Reported measurements

compound & method & unit cell \\
\hline
Sc2W3O12 (Pbcn, 200 K) & experiment & a = 13.324 Å, b = 9.587 Å, c = 9.678 Å, 18.18 Å³ per atom \\